The band gap is 0 eV for LaFeSiH, 1.6 eV for LaYbS₃, 0.5 eV for LaBiSSeO, 0 eV for LaNi₉Si₄, 1.86 eV for ZnLa₂Se₄, 0 eV for LaPt₂, 0 eV for LaNiSn, 2.28 eV for LaFS0.25Se0.75, 0 eV for La₃Rh₄Sn₁₃ and 0 eV for LaIrSi.